composition & method & unit cell \\
\hline
Mn0.8Mg0.2TiO3 (R-3) & experiment & a = 5.123 Å, c = 14.205 Å \\
ScPO4 (I41/amd) & experiment & a = 6.574 Å, c = 5.791 Å \\
Nb3Ga0.52Sn0.48 (Pm-3n) & experiment & a = 5.257 Å \\
Sr2LiCoN2 (P42/mnm, 293 K) & experiment & a = 5.433 Å, c = 7.353 Å \\
BaMo2P4O14 (C2/c) & experiment & 13.07 Å³ per atom \\
Li3N (P63/mmc) & experiment & a = 3.552 Å, c = 6.31 Å \\
C10H8Br2N2Pd (C2/c, 150 K) & experiment & 11.84 Å³ per atom \\
Hg2AsCl2 (C2/m) & experiment & 25.18 Å³ per atom \\
CuH14C3S3N6ClO (P2/c) & experiment & 11.57 Å³ per atom \\
YVO3 (Pnma, orthorhombic perovskite, Pbnm setting, 300 K) & experiment & a = 5.282 Å, b = 5.614 Å \\
Ba3Mn2O8 (R-3m, powder, rhombohedral (hexagonal setting), hexagonal setting, 300 K) & experiment & a = 5.711 Å, c = 21.444 Å \\
Sr(ZnAs)2 (P-3m1, powder) & experiment & a = 4.223 Å, c = 7.268 Å \\
Zr2P2O9 (Cmce) & experiment & a = 6.624 Å, b = 8.637 Å, c = 11.872 Å, 13.06 Å³ per atom \\
K2Fe3P4H4O16 (P21/c, 173 K) & experiment & 11.87 Å³ per atom \\
CsNb3P3O15 (Pnnm) & experiment & a = 13.445 Å, b = 14.811 Å, c = 6.442 Å, 14.58 Å³ per atom \\
NaP3H24N4O14 (C2/c) & experiment & 9.13 Å³ per atom \\